Some typical values of the band-gap energy are 1.55 eV for Ag3AsO4, 0 eV for Ag5Pb2O6, 2.55 eV for AgAlSe2, 2.05 eV for AgIn0.95Sn0.05O2, 1.5 eV for Ag0.65Bi0.45I2 and 1.7 eV for AgCd2GaSe4.